Measured properties

V3Te4 (C2/m) was studied experimentally, and its unit cell equals a = 14.099 Å, b = 3.715 Å, c = 6.687 Å.
TcP2H18C6Br2 (C2/c, 150 K) was studied experimentally, and its unit cell equals 11.36 Å³ per atom.